Gap
- Al₁₀V: 0 eV
- Rb₂LiVO₄: 3.8 eV
- K₂V₃O₈: 0.5 eV
- NaV₂O₅: 0.9 eV
- V₁₁Ge₈: 0 eV
- ScV0.6P0.4O4: 3.2 eV
- lanthanum orthovanadate: 3.5 eV
- TbV₂BiO₈: 2.62 eV
- Ti0.997V0.003O2: 3.16 eV
- V0.3333TiS2: 0 eV